CsHgGdSe3 is known to have a band gap of around 2.54 eV.

GdRh2Si2 has a band gap of 0 eV. It is a metal.

CaGaSi has no band gap: it is a metal.

The band gap is 5.49 eV in Y3GaO6, against 1.82 eV in CuGa3Se5.

With a band gap of about 2.15 eV, AgGaGe2Se6 is a semiconductor.

Ga0.995B0.005Se has a wider band gap (1.96 eV) than SrGa2Te4 (0.93 eV).

Going from Ga0.51In0.49P to BaGa2GeSe6, the band gap rises from 1.9 eV to 2.22 eV.